Consider GAG, which has a gap of about 5.87 eV.

What is the gap of Ti3GaO? It has none, as it is a metal.